By experiment, one obtains for Li2SO4 (P21/c) a unit cell of a = 8.474 Å.
Measurements on BaFe2As0.8P1.2 (I4/mmm, 10 K) yield a unit cell of c = 12.598 Å.
Measurements on Li2WO4 (I41/amd) yield a unit cell of a = 11.954 Å, c = 8.41 Å, 10.73 Å³ per atom.
Measurements on Nb3CuO8 (P21/c) yield a unit cell of 11.67 Å³ per atom.
Measurements on LuAlSi (Cmcm, 295 K) yield a unit cell of a = 3.96 Å, b = 10.049 Å, c = 5.607 Å.
By experiment, one obtains for Ba5Si2N6 (P212121) a unit cell of a = 6.159 Å, b = 10.305 Å, c = 15.292 Å, 18.66 Å³ per atom.
Measurements on CoSb (P63/mmc) yield a unit cell of a = 3.866 Å, c = 5.188 Å, 16.79 Å³ per atom.
Measurements on PrRh2Zn20 (Fd-3m, cubic CeCr2Al20-type, 293 K) yield a unit cell of a = 14.27 Å.
Measurements on SnPd (Pnma) yield a unit cell of a = 6.12 Å, b = 3.86 Å, c = 6.31 Å, 18.63 Å³ per atom.
By experiment, one obtains for TaSe2 (P63/mmc) a unit cell of a = 3.455 Å, c = 25.149 Å, 21.67 Å³ per atom.
By experiment, one obtains for BaNaScSi2O7 (P21/m) a unit cell of 13.35 Å³ per atom.
Measurements on C11H7 (P-1, 90 K) yield a unit cell of 9.19 Å³ per atom.
By experiment, one obtains for Bi3TeI (R3m, trigonal layered, hexagonal setting) a unit cell of a = 4.4 Å, c = 32.23 Å.
By experiment, one obtains for RbUSO6F (Pca21) a unit cell of a = 25.393 Å, b = 6.735 Å, c = 11.496 Å, 16.38 Å³ per atom.
Measurements on Yb3Sb5O12 (I-43m) yield a unit cell of a = 11.036 Å, 16.80 Å³ per atom.
By experiment, one obtains for Cs2TeCl6 (Fm-3m, 293 K) a unit cell of a = 10.467 Å.